Band gap
- ZnLu₂S₄: 3.7 eV
- ZnBi₂O₆: 1.8 eV
- Cs₂ZnGe₃Se₈: 2.31 eV
- ZnYb₂S₄: 2.5 eV
- LiZnP: 2.04 eV
- BaZnBi₂: 0 eV
- Cu₅Zn₈: 0 eV
- Mg0.27Zn0.73O: 3.92 eV
- Zn0.51Ga0.49N0.49O0.51: 2.65 eV
- Cd0.9432Zn0.0568Te: 1.55 eV